Measured properties

compound	value (measured) [K/kbar]
Rb2CuCl4 (Cmce, powder): Slope of the Neel temperature with hydrostatic pressure (not biaxial strain), dTN/dP; positive means TN rises on compression. TN = 16 K at ambient pressure, for ferromagnetic layers coupled antiferromagnetically to one another	0.13
AlNi3 (Pm-3m): Initial slope of the ferromagnetic Curie temperature of Ni3Al with hydrostatic pressure, dTc/dp (negative: Tc falls from about 41 K at ambient pressure; uncertainty 0.05 K/kbar)	-0.4
Cr2HgS4 (Fd-3m, polycrystal): Slope of the antiferromagnetic ordering (Neel) temperature of HgCr2S4 with hydrostatic pressure up to 10 kbar, measured in a 1 kOe field; positive means compression raises T_N (hydrostatic, not uniaxial)	1.5
Ni (Fm-3m): Slope of the ferromagnetic Curie temperature of Ni with hydrostatic pressure, dTc/dP, from a linear fit between 25 and 45 kbar (positive: Tc rises on compression; the fit extrapolates to 630.65 K at zero pressure)	0.193
Cu3Au (Pm-3m): Rate of change with pressure, dTc/dP, of the chemical order-disorder temperature of Cu3Au (ordered L1_2 to disordered fcc), between 7 and 21 kbar; positive means that pressure raises the ordering temperature	2.1